RbCu2VS4 and RbPb2Br4I have band gaps of 1.45 and 2.94 eV, respectively.